Band gap
- CsFe2As2: 0 eV
- CsBr: 7.3 eV
- Cs3Bi: 0.5 eV
- CsMgCl3: 8.5 eV
- CsZnGdTe3: 2.12 eV
- Cs4PbCl6: 4.37 eV